Table 6. Bandgap of some solids
Material	E_g (eV)
Ga2O3 (β)	4.85
NdGa2	0
LuGa3	0
Ir2Ga9	0
GaAs0.2Sb0.8	0.68
GaAs0.25Sb0.75	0.68